Table 4. Band gap of some solids
Material	Eg (eV)
LuAu	0
Rb3AuP2Se8	2.22
AuMn	0
Au2Pb	0
PdAuScAl	0
RbAu(IO3)4	2.5
Tl2Au4S3	1.63
Au5Ba	0
AuSn	0
cesium auride (CsAu)	2.5